Another example is Ga2SeTe2, with a band gap of 1.27 eV. The band gap of Co2MnGa is 0 eV, as it is metallic. CdGa2S4 is a wide-gap material with a band gap of 3.44 eV. CsGaS3's band gap is 2.78 eV. For GaP, the band gap is 2.26 eV. With a band gap of 1.86 eV, Ag0.5Ga0.5Ge0.5Se2 is a semiconductor. The band gap of PbGa2S4 is around 2.38 eV. Ga4Fe3 is metallic, so its band gap is 0 eV. The band gap in Dy4GaSbS9 amounts to about 2.58 eV. MnGa4 has a band gap of 0 eV. It is a metal.